TlInSe2 is a semiconductor with a bandgap of 1.21 eV. With a bandgap of 3.2 eV, TlCl is a wide-gap material. The valence and conduction bands of Tl2Hg3Te4 are separated by 0.9 eV. Consider CdTl2SnSe4, which has a bandgap of 1.39 eV.